The accepted value for the band gap of CdSnSCl2 is around 2.87 eV. For Bi1.5Sb0.5YO4Cl, the band gap is 2.1 eV. FeOCl has a 1.9 eV band gap. BiTeCl's band gap is approximately 0.7 eV. Te3Cl2 is known to have a band gap of approximately 1.52 eV. Consider CsTl0.9Cl3, which has a band gap of 2.5 eV.